It takes 1.2 eV to lift an electron across the band gap of RhAsS. It takes about 3.47 eV to lift an electron across the band gap of B12As2. Na0.35K0.65AsSe2 ($E_g$ = 2.01 eV) is a semiconductor. For Mn2As4H32S16N8, the band gap is around 2.31 eV.